Reported measurements

[measured] AgInSe2 (I-42d, chalcopyrite, photoluminescence and electrolyte electroreflectance): band gap = 1.24 eV
[measured] In2S3 (Fd-3m, powder, cubic beta, UV-vis diffuse reflectance): band gap = 2.06 eV
[measured] Tl2Sn(AsS3)2 (P-3, powder, diffuse reflectance): band gap = 1.68 eV
[measured] CaS (Fm-3m): band gap = 4.43 eV
[measured] TiO2 (P42/mnm, nanostructure, rutile, UV-vis absorbance): band gap = 3.12 eV
[measured] NbO0.89N (P21/c, film, 40 nm, optical absorption edge from transmittance and reflectance): band gap = 2.3 eV
[measured] Bi3O4Cl (C2/c, nanostructure, monoclinic, UV-vis diffuse reflectance): band gap = 2.38 eV
[measured] WO3 (P-1, powder, triclinic, UV-Vis diffuse reflectance): band gap = 2.59 eV